- Sm2InGe2 (P4/mbm, 120 K): unit cell (lab-measured) a = 7.381 Å, c = 4.264 Å
- SmCoAsO (P4/nmm, powder, tetragonal 1111 type, 300 K): unit cell (lab-measured) a = 3.957 Å, c = 8.242 Å
- Rb2PdBr6 (Fm-3m): unit cell (lab-measured) a = 10.02 Å, 27.94 Å³ per atom
- Sc2FeB2Rh5 (P4/mbm): unit cell (lab-measured) a = 9.268 Å, c = 3.057 Å, 13.13 Å³ per atom
- RbClF4 (C2/c, 100 K): unit cell (lab-measured) a = 10.413 Å, b = 4.896 Å, c = 8.401 Å
- EuAg1.032Mg0.968 (Pnma): unit cell (lab-measured) a = 7.774 Å, b = 4.63 Å, c = 8.988 Å
- Eu10Mn6Sb13 (C2/m, 90 K): unit cell (lab-measured) 29.29 Å³ per atom
- SrTi0.875Nb0.125O3 (I4/mcm, tetragonal perovskite, 15 K): unit cell (lab-measured) a = 5.539 Å, c = 7.831 Å
- YFeNi4 (P6/mmm): unit cell (lab-measured) a = 4.91 Å, c = 4.005 Å
- CuH3C4I2N2 (P21/c, 293 K): unit cell (lab-measured) 16.12 Å³ per atom
- NaBi (P4/mmm, powder): unit cell (lab-measured) a = 3.46 Å, c = 4.8 Å
- H7C3NO2 (P21/c, 293 K): unit cell (lab-measured) 8.82 Å³ per atom
- BaMgC2O6 (R32): unit cell (lab-measured) a = 5.022 Å, c = 16.77 Å, 12.21 Å³ per atom
- KCuC2 (P42/mmc, powder): unit cell (lab-measured) a = 4.908 Å
- Cu2PbO2 (C2/c): unit cell (lab-measured) a = 8.223 Å, b = 8.289 Å, c = 6.015 Å
- CsWF6 (R-3, powder): unit cell (lab-measured) c = 8.3 Å
- TaI2O (C2/m): unit cell (lab-measured) a = 15.305 Å, b = 3.863 Å, c = 7.467 Å
- MnPt (P4/mmm): unit cell (lab-measured) a = 2.726 Å, c = 3.712 Å, 13.79 Å³ per atom
- SbH16C5N2Cl5 (P21/c, 293 K): unit cell (lab-measured) 12.13 Å³ per atom
- CoFe0.5Cr1.5O4 (Fd-3m): unit cell (lab-measured) a = 8.348 Å
- C9H8INO2S (P-1, 298 K): unit cell (lab-measured) a = 4.313 Å, b = 9.435 Å, c = 13.821 Å
- Tb2S3 (Pnma, powder, 295 K): unit cell (lab-measured) a = 7.303 Å, b = 3.9 Å, c = 15.202 Å
- BaPHO4 (Pnma): unit cell (lab-measured) a = 14.195 Å, b = 17.214 Å, c = 4.609 Å, 13.41 Å³ per atom
- LuPt2Sn (P63/mmc, powder, 295 K): unit cell (lab-measured) c = 8.877 Å